Some typical values of the band gap are 0.9 eV for Tl₂Hg₃Te₄ and 2.04 eV for Tl₆SI₄.